| Material | Band gap (eV) |
|---|---|
| CeFe4P12 | 0.13 |
| SrCsFe4As4 | 0 |
| FePSe3 | 1.3 |
| Fe2TiO4 | 2.12 |
| Ba2FeSbS5 | 0.95 |
| Sr2FeNbO6 | 2.06 |
| FeZnMo3O8 | 1.2 |
| Fe3C | 0 |
| Gd2FeSbO7 | 2.15 |
| PrFe4P12 | 0 |